Bandgap
- thulium monotelluride (TmTe): 0.3 eV
- ZnTm2S4: 3.6 eV
- thulium: 0 eV
- CdTm2S4: 2.4 eV
- SrTmCuS3: 2.57 eV
- Tm(FeGe)2: 0 eV